| Material | Band gap (eV) |
|---|---|
| Tl₃TaS₄ | 2.6 |
| LiNb0.25Ta0.75O3 | 4.18 |
| Ta₅Ge₃ | 0 |
| FeTa₃S₆ | 0 |